Measured properties

Experiment gives HoMn2 (Fd-3m, powder, for Ho) an ordered moment of 8.1 μB.
Experiment gives Co4N (Pm-3m, film, for Co, 17 K) an ordered moment of 1.75 μB.
Experiment gives PrMnSi (Pmmn, powder, for Pr, 2 K) an ordered moment of 2.47 μB.
Experiment gives NpAl2 (Fd-3m, polycrystal, for Np) an ordered moment of 1.52 μB.
Experiment gives KMnAs (P4/nmm, at 14 K, by neutron diffraction, for Mn) an ordered moment of 4.03 μB.
Experiments find that Fe3P (I-4, for Fe) has an ordered moment of 1.25 μB.
Experiments find that U3Si6Pd20 (Fm-3m, on the 8c site, which has the larger moment, at 6 K, by neutron diffraction, on a single crystal, for U) has an ordered moment of 1.83 μB.
Experiment gives ScTaFe4 (P63/mmc, for Fe, 1.5 K) an ordered moment of 0.32 μB.
Experiment gives UN (Fm-3m, rocksalt, for U) an ordered moment of 0.75 μB.
Experiment gives NdNi4Si (Cmmm, polycrystal, for Nd, 1.5 K) an ordered moment of 2.37 μB.
Experiment gives Ce3Te4 (I-43d, at 1.5 K, by neutron diffraction, on a powder, for Ce) an ordered moment of 0.66 μB.
Experiment gives LaCrO3 (Pnma, powder, for Cr) an ordered moment of 2.49 μB.